Ru2Th
Energy gap: 0 eV

RuSe2
Energy gap: 0.9 eV

PtS2
Energy gap: 0.95 eV

Ce4Si3S12
Energy gap: 2.38 eV

CuBiSCl2
Energy gap: 1.44 eV

Tl2Ge2S5
Energy gap: 2.6 eV